Table 4. Gap of some solids
Material	E_g (eV)
BiB2O4F	4.43
cobalt gallate (CoGa2O4)	3.55